AgInS₂ (chalcopyrite) (Eg = 1.9 eV) is a semiconductor. LuIn₃ is a metallic conductor, and has no energy gap. What is the energy gap of Ga0.8In1.2Se3? It is about 2.19 eV. The energy gap of Ce₃In is 0 eV, as it is metallic. The accepted value for the energy gap of Cu0.88Ag0.1InTe2 is approximately 0.96 eV. Copper indium telluride is a semiconductor whose energy gap is around 0.95 eV.